- TiPt (Pmma): Average change in the martensite start temperature (cubic B2 to orthorhombic B19, on cooling) of TiPt per at.% of all atoms of Co replacing Pt, between Ti50Pt50 and Ti50Pt45Co5; negative means Co lowers it: value (measured) -15 K per at.% Co